Table 4. Band gap of some solids
Material	Eg (eV)
Cu₆Ge₆O₂₄H₁₂	3.76
Cu3NbS3.2Se0.8	2.43
Cu3NbS3.4Se0.6	2.44
Nb0.78Ta0.22CuO3	1.97
LaGdCuO₄	1.8
Cu₃HoS₃	1.65
CuTe₂	0
Cu₂HgSnS₄	0.9
Sr₃Sc₂Cu₂Se₂O₅	2.9
Cu0.88Ga0.815Ge0.17S2	2.15